Table 2. Band gap of some solids
Material	Eg (eV)
chromium germanium carbide	0
holmium orthochromite (HoCrO3)	3.29